[experimental] MnCoSi (Pnma, roughly, in the non-collinear state, for Mn): ordered moment = 2.2 μB
[experimental] FeBi4S7 (C2/m, powder, monoclinic C2/m, for Fe, 6 K): ordered moment = 4.39 μB
[experimental] TbScO3 (Pnma, orthorhombic distorted perovskite, for Tb, 2 K): ordered moment = 8.8 μB
[experimental] Sr2FeClO3 (P4/nmm, powder, for Fe, 4 K): ordered moment = 3.929 μB
[experimental] UAsS (P4/nmm, by neutron scattering, for U): ordered moment = 1.24 μB
[experimental] MnSn2 (I4/mcm, for Mn): ordered moment = 2.33 μB
[experimental] SrFe2S2O (Pmmn, powder, for Fe, 10 K): ordered moment = 3.31 μB
[experimental] MnAu2 (I4/mmm, powder, for Mn, 0 K): ordered moment = 3.6 μB